Ti0.997V0.003O2 is a wide-gap material whose energy gap is 3.16 eV.

The energy gap of OsTi is 0 eV, as it is metallic.